YIr2Si2 is a metallic conductor, and has no band gap.

With a band gap of 1.2 eV, Ir3Si5 is a semiconductor.

What is the band gap of HfIrSi? It has none, as it is a metal.

For UIr3B2, the band gap is zero.